Table 1. Band-gap energy of some solids
Material	E_g (eV)
La2C2I2	0
LaS1.86Se0.14	2.5
LaZrO2N	2.8
CdLa2O2Se2	3.3